MgAlB4 has a band gap of 0 eV. It is a metal.

It takes approximately 2.0 eV to lift an electron across the band gap of Al0.28In1.72Se3.

BaAl2O4's band gap is 5.8 eV.

Be3Al2Si6O18 is an insulator. Its band gap is 8.9 eV.

The conduction band of CuGa0.3Al0.7O2 lies around 2.1 eV above its valence band.

Al2Se3 is a wide-gap material. Its band gap is approximately 3.1 eV.

AlMo3 is metallic, so its band gap is 0 eV.

What is the band gap of AuAl2? It has none, as it is a metal.

Take the band gap of CuAlBr4 to be around 4.39 eV.

CePtAl3 has a band gap of 0 eV. It is a metal.